[experimental] Li2Si2O5 (Ccc2, orthorhombic): unit cell = a = 5.807 Å, b = 14.582 Å, c = 4.773 Å